Table 6. Forbidden gap of some solids
Material	Eg (eV)
bismuth thiobromide	1.88
Bi0.6Sb1.4Te3	0.18
Bi6Fe2Ti3O18	2.5
silver tetraiodobismuthate (AgBiI4)	1.72
calcium bismuth niobate	3.46
BiAgOS	1.5
Sr2F2Bi0.667S2	1.85
CuBi(WO4)2	1.8
Bi(BO2)3	4.55
Bi2Te2.1Se0.9	0.33